Cd0.908Zn0.092Te and Li2HfTeO6 have energy gaps of 1.56 and 3.98 eV, respectively. What is the energy gap of ZrGeTe4? It is 0.5 eV. For Mo0.91W0.09Te2, the energy gap is around 0.98 eV. What is the energy gap of PbTe0.45Se0.35S0.2? It is 0.34 eV. With an energy gap of around 1.16 eV, Cd3In2Te6 is a semiconductor. Take the energy gap of SnSe0.7Te0.3 to be approximately 0.64 eV. CuSeTe is metallic, so its energy gap is 0 eV. Consider Cs2Cd3Te4, which has an energy gap of about 2.45 eV. How wide is the energy gap in RhTeCl? It's approximately 0.7 eV.